BaZr0.84Fe0.16O3's band gap is 3.0 eV. The band gap in barium nickel tungstate amounts to 3.2 eV.